What is the bandgap of GeS0.46Se0.54? It is approximately 1.36 eV. K2Zn3S4 is a wide-gap material with a bandgap of around 3.7 eV. P2Pd3S8 possesses a bandgap of around 2.12 eV. It takes around 3.91 eV to lift an electron across the bandgap of Li6PS5I.